formula, source, unit cell
"SrCu3O4 (P4/mmm, film, 30 nm)", experimental, a = 5.42 Å
CaCu2Si2 (I4/mmm), experimental, "a = 4.04 Å, c = 10 Å, 16.32 Å³ per atom"
"NaZnVHP2O9 (P21/c, powder, monoclinic, 300 K)", experimental, "a = 8.542 Å, b = 8.994 Å, c = 9.076 Å"
SrNb2O6 (P21/c), experimental, 13.18 Å³ per atom
"Zn0.9Co0.1Cr2O4 (Fd-3m, cubic spinel, 295 K)", experimental, a = 8.328 Å
"PrCd11 (Pm-3m, powder)", experimental, a = 9.305 Å
Li0.10Ag0.90AlSe2 (I-42d), experimental, "a = 5.949 Å, c = 10.779 Å"
K2PdBr4 (P4/mmm), experimental, "a = 7.409 Å, c = 4.309 Å, 33.79 Å³ per atom"
TaIr3 (Pm-3m), experimental, "a = 3.886 Å, 14.67 Å³ per atom"
"C3HO2NCl (P21/c, 298 K)", experimental, 13.93 Å³ per atom
"ZnP2H7NO8 (P21/c, 298 K)", experimental, 10.29 Å³ per atom
Cu6As4S9 (P1), experimental, 18.98 Å³ per atom